Some typical values of the forbidden gap are 0.71 eV for Si0.068Ge0.916Sn0.016, 1.79 eV for Tl0.8In0.8Sn0.2Se2, 1.52 eV for InCuSnS₄, 1.78 eV for CsInSn₂Se₆, 4.5 eV for lanthanum stannate (La₂Sn₂O₇) and 1.8 eV for Cu₂BaSnSeS₃.